Another example is Ca5Ga2Sb6, with an energy gap of around 0.43 eV.

The energy gap in calcium gallium sulfide (CaGa2S4) amounts to 4.2 eV.

C8H6Cl2N2 ($E_g$ = 3.8 eV) is a wide-gap material.

U2PtC2 is a metal ($E_g$ = 0 eV).

For C16H24Br2Cl2CuN2, the energy gap is approximately 2.09 eV.

For C30H38N2O2S2, the energy gap is 2.52 eV.

Consider NaH4C3N3O4, which has an energy gap of 5.06 eV.

What is the energy gap of ThPd2B2C? It has none, as it is a metal.

Chromium gallium carbide is a metallic conductor, and has no energy gap.

What is the energy gap of lutetium sesquicarbide? It has none, as it is a metal.